Values from experiment

- Ta3Sn (Pm-3n, powder): Superconducting transition temperature of A15 Ta2VSn (V replacing one third of the Ta in Ta3Sn), lowered from 6.4 K in Ta3Sn made the same way: value (measured) 3.7 K
- CrO2 (P42/mnm, powder): Ferromagnetic Curie temperature of Fe-substituted CrO2 made with a nominal 75 mmol Fe per mol Cr (about 7% of cations, not all of it in the CrO2 lattice): 414 ± 5 K, up from 398 ± 1 K for undoped CrO2 made the same way; extrapolated from magnetisation measured up to 400 K: value (measured) 414 K
- BaTiO3 (P4mm, film): Ferroelectric ordering (Curie) temperature of a (001) superlattice of 4 unit cells of BaTiO3 and 4 of SrTiO3, coherently strained to SrTiO3; uncertainty 21 K: value (measured) 560 K
- MnCoSi (Pnma, polycrystal): Ferromagnetic Curie temperature of orthorhombic MnCoSi1-xGex with all of the Si replaced by Ge (x = 1, the end member MnCoGe): value (measured) 340 K
- VO2 (P42/mnm, polycrystal): Temperature of the metal-insulator transition on heating, from the V-V dimerised monoclinic M1 phase to rutile, in undoped VO2 (the 0% Ti reference of the Ti series): value (measured) 342 K
- Cr2CuSe4 (Fd-3m, powder): Ferromagnetic Curie temperature (±10 K) of CuCr2Se4 with 75% of the Cu replaced by Zn, down from 436 K without Zn: value (measured) 380 K
- Mn5Ge3 (P63/mcm, film, 3 nm): Ferromagnetic Curie temperature (approximate) of a roughly 3 nm epitaxial Mn5Ge3 film on Ge(111), reported to have 2.2% compressive in-plane strain (-2.2% with tensile strain positive): value (measured) 325 K
- Mn3Ge (Pm-3m, film, 10 nm): Néel temperature (±10 K) of antiferromagnetic order in an epitaxial cubic L1₂ Mn3Ge film, from a change of slope in resistance; the films show no net moment and give exchange bias, while the 120° triangular spin arrangement is inferred from calculation, not measured: value (measured) 490 K